Dy₂O₃ is a wide-gap material. Its band gap is about 5.0 eV. The accepted value for the band gap of FeAgO₂ is approximately 1.82 eV.